Consider Bi2Ti4O11, which has a band gap of 3.24 eV. Ti2CuS4 has a band gap of 0 eV. It is a metal. E_g(SrTiO3) = 3.2 eV. The band gap of TiSi is 0 eV, as it is metallic.